In the laboratory, NaH5SO4 (P21/c, 293 K) shows a unit cell of 10.65 Å³ per atom. In the laboratory, C12S3F7 (P21/c, 288 K) shows a unit cell of 14.05 Å³ per atom. In the laboratory, SmBe13 (Fm-3c, powder, NaZn13-type cubic, 300 K) shows a unit cell of a = 10.313 Å. According to lab measurements, NdAl2Ge2 (P-3m1, powder) has a unit cell of a = 4.269 Å, c = 6.832 Å. In the laboratory, C19H17NO3 (P-1, 296 K) shows a unit cell of 9.63 Å³ per atom. According to lab measurements, Ba2OI2 (Ibam, 173 K) has a unit cell of a = 7.472 Å. According to lab measurements, C19H24CuN10S2 (P-1, 293 K) has a unit cell of 10.29 Å³ per atom. According to lab measurements, K3Cu8Se6 (C2/m, 150 K) has a unit cell of 20.26 Å³ per atom.